AlPt is a metallic conductor, and has no band gap. For Pd2ZrAl, the band gap is zero. YbCuAl is a metal (Eg = 0 eV). What is the band gap of Zr3Al? It has none, as it is a metal. Barium aluminate (BaAl2O4) possesses a band gap of about 5.8 eV. FeGa2.724Al0.276 has a band gap of approximately 0.42 eV.